Band gap
- Ca₂FeOsO₆: 1.2 eV
- Sr₂FeNbO₆: 2.06 eV